MgSn(OH)6
Band gap: 4.09 eV

Mg2Ge0.8Si0.2
Band gap: 0.71 eV

Cd3Mg
Band gap: 0 eV

MgY6Si2S14
Band gap: 2.26 eV

Mg(ScSe2)2
Band gap: 2.3 eV

LaMg6Ga6S16
Band gap: 3.0 eV